Cd0.277Hg0.723Te is characterized by a band gap of about 0.2 eV.

Bi(SbTe2)3 is a narrow-gap material with a band gap of 0.17 eV.